UNi2Si2
Band gap: 0 eV

CrSi2
Band gap: 0.35 eV

Ag6HgSiSe6
Band gap: 1.0 eV

Mo5SiB2
Band gap: 0 eV

Cu2.03Zn1.04Ge0.66Si0.31Se4
Band gap: 1.47 eV

ZrSiO4
Band gap: 6.5 eV